For Ta₃Pt, the band gap is zero.

Ta₄Pd₃Te₁₆ is metallic, so its band gap is 0 eV.

Another example is BiTaO₄, with a band gap of about 2.7 eV.

With a band gap of 2.5 eV, KTaN₂ is a semiconductor.